E_g(Na₂Zn₂S₃) = 3.6 eV. K₃Ta₂AsS₁₁ (E_g = 2.21 eV) is a semiconductor.